Table 6. Band-gap energy of some solids
Material	Eg (eV)
Li₂In₂SiS₆	3.61
Ga0.75In0.25Sb	0.5
sodium indate (NaInO₂)	3.9
KInSnS₄	2.3
Al0.9In1.1Se3	2.3
Y₂InSbO₇	2.62